| Material | Eg (eV) |
|---|---|
| GdPdBi | 0.08 |
| gadolinium cuprate (Gd2CuO4) | 1.41 |
| BaGdCuSe3 | 1.96 |
| GdAG | 5.87 |
| Gd2SO2 | 4.6 |
| PbGd2Te4 | 0.46 |